BiOIO3
Gap: 3.2 eV

Bi2ClIO2
Gap: 1.86 eV